How wide is the band gap in strontium oxide (SrO)? It's 5.8 eV. The band gap of SrSn4 is 0 eV, as it is metallic. SrGa2Te4 is a semiconductor whose band gap is about 0.93 eV. Sr2V2Se3O13 ($E_g$ = 2.96 eV) is a semiconductor.